Band gap
- Tl2GeS3: 2.3 eV
- NaSbS2: 1.73 eV